Measured properties

- ZrTiO4 (Pbcn, diffuse reflectance at room temperature): band gap (experimental) 3.65 eV